What is the band gap of Bi2W2O9? It is about 3.0 eV.

For lutetium bismuthide, the band gap is zero.

For BiRhO3, Eg = 1.3 eV.

What is the band gap of Na0.5Bi2.5Nb2O9? It is about 3.46 eV.

Bi12SnO20's band gap is approximately 2.86 eV.

HgBi2S4 is a semiconductor. Its band gap is approximately 1.41 eV.